For Ti₄Co₂O, the band gap is zero. Take the band gap of Cu₂WO₄ to be 1.97 eV. K₂SrTa₂O₇ has a wider band gap (3.8 eV) than RbPb₂Nb₃O₁₀ (2.6 eV). Gd₂Sn₂O₇ is characterized by a band gap of approximately 4.9 eV. Sr₂MoO₄ is a metallic conductor, and has no band gap. How wide is the band gap in LaVO₄? It's about 3.5 eV. NaAl(MoO₄)₂ ($E_g$ = 4.5 eV) is a wide-gap material. LaZrO₂N exhibits a band gap of around 2.8 eV. Gd₂CuO₄ is known to have a band gap of 1.41 eV.